Consider RhTeCl, which has a bandgap of 0.7 eV. The conduction band of CsCl lies 8.3 eV above its valence band.